LiLa3GeS7 exhibits a bandgap of around 3.02 eV. Mo5Ge3 is a metal ($E_g$ = 0 eV). With a bandgap of 2.21 eV, Cu2MnGeS4 is a semiconductor. It takes 2.5 eV to lift an electron across the bandgap of Ag2ZnGeS4. Sr2FeGe2S6O has a 2.24 eV bandgap. GeZr3 is metallic, so its bandgap is 0 eV.